Experimental results

| composition | unit cell, experimental |
|---|---|
| Ba2OI2 (Ibam, 173 K) | b = 13.92 Å |
| Nb6Ti (Im-3m) | a = 3.306 Å |
| Na2C3O7N4H4 (C2/c, 296 K) | 10.78 Å³ per atom |
| SmFe0.25Ru0.75AsO0.85F0.15 (P4/nmm, tetragonal ZrCuSiAs-type (1111), 300 K) | a = 4.024 Å, c = 8.237 Å |
| CsH5O3 (Pca21) | a = 13.238 Å, b = 6.747 Å, c = 9.121 Å, 11.31 Å³ per atom |
| CaMoO4 (I41/a, 298 K) | a = 5.224 Å, c = 11.428 Å, 12.99 Å³ per atom |
| C10H12N4O5S (P1, 293 K) | a = 5.235 Å, b = 7.186 Å, c = 8.997 Å |
| Mn2.1Fe0.9Sn (P63/mmc) | a = 5.579 Å, c = 4.46 Å |